For HoBi, the band gap is zero.

Consider CuBiSCl2, which has a band gap of approximately 1.44 eV.

Mg3Sb1.4Bi0.6 possesses a band gap of 0.27 eV.

Cs3Bi0.8Sb1.2Br9 possesses a band gap of around 2.45 eV.

The conduction band of Mn(BiTe2)2 lies 0.17 eV above its valence band.

What is the band gap of EuCuBi? It has none, as it is a metal.

CaBi2Nb2O9's band gap is 3.46 eV.

Eg(Cs3Bi2Br4.44I4.56) = 2.13 eV.

CuBi(PSe3)2 possesses a band gap of 1.2 eV.

C18H42Bi2I9N3 possesses a band gap of about 2.02 eV.